How wide is the band gap in Bi0.3Sb1.7Te3? It's 0.2 eV.

Sodium antimony disulfide (NaSbS2) (E_g = 1.73 eV) is a semiconductor.

The accepted value for the band gap of silver thioantimonite (Ag3SbS3) is approximately 1.8 eV.

E_g(antimony sulfide (Sb2S3)) = 1.7 eV.

For zinc monoantimonide (ZnSb), the band gap is approximately 0.56 eV.

NiMnSb has a band gap of 0 eV. It is a metal.

The conduction band of Mg3Sb1.1Bi0.9 lies around 0.24 eV above its valence band.

AgSb0.3Bi2.7S5 is a semiconductor whose band gap is 0.6 eV.

Al0.2Ga0.8Sb exhibits a band gap of 0.94 eV.

Consider Bi1.5Sb0.5Te1.7Se1.3, which has a band gap of approximately 0.24 eV.